Hg4Na is a metal (Eg = 0 eV). For Hg3Li, the forbidden gap is zero. The forbidden gap of CsHgSbSe3 is 1.65 eV. The valence and conduction bands of HgTlS2 are separated by about 1.28 eV. Hg2GeTe4 has a 0.4 eV forbidden gap. Tl2HgGeSe4 exhibits a forbidden gap of around 1.28 eV.